SbSn
Band gap: 0 eV

La4Sb3
Band gap: 0 eV

CaFe4Sb12
Band gap: 0 eV

lanthanum monoantimonide
Band gap: 0 eV

Ce3Sb4Au3
Band gap: 0.07 eV

potassium vanadium antimonide
Band gap: 0 eV